Table 1. Gap of some solids
Material	Eg (eV)
Bi₄Br₃IO₄	2.02
KZn₂BO₃Cl₂	6.39
Ga1.4In0.6O3	3.98
Ca₄Bi₆O₁₃	2.82